## LiAlSiO4 (R-3, at 589 nm, in the basal plane)
Experimental results
refractive index: 1.6

## WS2 (P63/mmc, at 1550 nm, layered, uniaxial, along c)
Experimental results
refractive index: 2.4

## AlHO2 (Pnma, at 589 nm, least principal value)
Experimental results
refractive index: 1.7

## CaWO4 (I41/a, at 2000 nm, in the basal plane)
Experimental results
refractive index: 1.9

## PbZr0.5Ti0.5O3 (P4mm, at 633 nm)
Experimental results
refractive index: 2.5

## NaBF4 (Cmcm, at 589 nm, least principal value)
Experimental results
refractive index: 1.3

## CuGa0.95In0.05Se2 (I-42d, at 827 nm, along c)
Experimental results
refractive index: 3

## C (Fd-3m, at 1650 nm, diamond cubic)
Experimental results
refractive index: 2.4

## Cd0.48Mn0.52Te (F-43m, 300 K)
Experimental results
refractive index: 2.5

## Na2.99Ca0.01Sr0.01Ce1.11La0.62Nd0.22Pr0.07C4O12F1.17 (P63/mmc, at 589 nm, along c)
Experimental results
refractive index: 1.5

## KTa0.81Nb0.19O3 (Pm-3m, at 633 nm)
Experimental results
refractive index: 2.3

## Na2WO6H4 (Pbca, powder, at 589 nm, middle principal value)
Experimental results
refractive index: 1.6